The energy gap is 0 eV for KCo2As2, 1.8 eV for KCuCe2S6, 0 eV for KMo6S8 and 1.82 eV for K2PdBr4.